Laboratory data

Researchers measured NaClO3 (P213) and found that its unit cell is a = 6.58 Å, 14.24 Å³ per atom.